Yttrium aluminum borate (YAl₃(BO₃)₄) (E_g = 7.5 eV) is an insulator.

PrZnAsO possesses a band gap of 1.9 eV.

Gd₄O₄Se₃ possesses a band gap of approximately 1.46 eV.

Chromium vanadate is a semiconductor with a band gap of around 2.6 eV.